## NbSe2 (P63/mmc): Te content x in NbSe2-xTex (Te replacing Se, not Nb) below which crystals were found to keep the 2H stacking of NbSe2, with the layer spacing growing as Te is added; alternating 1T/1H layers form at x = 0.64 to 0.89
Lab-measured results
value: 0.5 Te atoms per formula unit